CuS2 is a metal ($E_g$ = 0 eV). For AgAsS2, the band gap is approximately 2.08 eV.